PuCoGa5 has no band gap: it is a metal.

The band gap in ZnGaTe2 amounts to around 1.2 eV.

LaGa2 has no band gap: it is a metal.

For GaS0.37Se0.63, E_g = 2.24 eV.

What is the band gap of URhGa? It has none, as it is a metal.

Al0.2Ga1.8O3 has a 4.79 eV band gap.